Band gap
- NiNb2O6: 2.2 eV
- Y2NiMnO6: 1.68 eV
- Bi2O2(BO2(OH)): 2.85 eV
- K3GeS3(OH)(H2O): 3.7 eV
- Ca3Al2Ge3O12: 6.0 eV
- SrCaTa2(NO2)2: 2.35 eV